| Compound | Eg (eV) |
|---|---|
| Te2P2O9 | 4.3 |
| Sb2PbO6 | 3.54 |
| Lu0.5Er0.5VO4 | 3.68 |
| Hg2Nb2O7 | 1.8 |